In0.8Ga1.2HgSe4 is a semiconductor. Its forbidden gap is 1.89 eV.

How wide is the forbidden gap in HgEuSnS4? It's approximately 2.14 eV.